Laboratory data

FePd3 (Pm-3m, for Pd) by measurement -> ordered moment 0.47 μB
EuO0.96 (Fm-3m, film, 2.1 nm, for Eu, 5 K) by measurement -> ordered moment 6.41 μB
URh2Si2 (I4/mmm, powder, for U, 4.2 K) by measurement -> ordered moment 1.96 μB
YMnO3 (P63cm, powder, hexagonal ferroelectric, for Mn, 1.5 K) by measurement -> ordered moment 3.09 μB
Ba3TbRu2O9 (P63/mmc, 6-layer polytype, powder, for Tb, 2 K) by measurement -> ordered moment 6.84 μB
RbMnPO4 (P21, powder, for Mn, 2 K) by measurement -> ordered moment 4.21 μB
PrMnSi2 (Cmcm, powder, for Mn, 2 K) by measurement -> ordered moment 2.35 μB
Co4Nb2O9 (P-3c1, trigonal, for Co) by measurement -> ordered moment 2.52 μB
Ni3TeO6 (R3, powder, for Ni) by measurement -> ordered moment 2.03 μB
MnCu2SnS4 (I-42m, for Mn, 2 K) by measurement -> ordered moment 4.28 μB
Nd3TiSb5 (P63/mcm, powder, for Nd) by measurement -> ordered moment 2.14 μB
NpMn2 (Fd-3m, powder, for Np, 5 K) by measurement -> ordered moment 0.3 μB
ErGa (Cmcm, powder, for Er, 3 K) by measurement -> ordered moment 8.7 μB
PrVO3 (P21/c, for V, 10 K) by measurement -> ordered moment 1.36 μB
SrTcO3 (Pnma, powder, perovskite, for Tc) by measurement -> ordered moment 1.9 μB
Ba2CoO2Cu2S2 (Immm, powder, for Co, 5 K) by measurement -> ordered moment 4.45 μB